For UPt₄Au, the band gap is zero.

CePtAl₃ is a metal (Eg = 0 eV).